IrSi3Th is metallic, so its bandgap is 0 eV.

Eg(Ca3SiO) = 0.87 eV.

It takes about 0.97 eV to lift an electron across the bandgap of Ag8SiSe6.

LaCo9Si4 has no bandgap: it is a metal.